Forbidden gap
- Cu₃YSe₃: 0.88 eV
- SrCu₂Sb₂: 0 eV